ZrSiS is a metallic conductor, and has no band gap. Take the band gap of Ag2PbSiS4 to be 1.87 eV.